Li2BaSnSe4 is a semiconductor. Its energy gap is around 2.18 eV.

LiNbO3 has a 4.0 eV energy gap.

The energy gap of Li0.2Na0.8AsSe2 (1.57 eV) is narrower than that of Li2CdSiS4 (3.76 eV).

Li0.2Zn0.8Ge1.2Ga0.8N3 is a wide-gap material. Its energy gap is about 3.16 eV.

What is the energy gap of Li2CdSnSe4? It is approximately 2.2 eV.